The band gap is 1.87 eV for LaH3, 3.2 eV for Cu2PHO5, 5.0 eV for C10H8, 3.7 eV for K3GeS3(OH)(H2O), 4.09 eV for MgSn(OH)6, 8.0 eV for C6H6, 3.25 eV for C14H8S2, 2.53 eV for C5H6IN3O2, 1.59 eV for C24H66N6O3Bi3I17 and 2.66 eV for GdBrH2.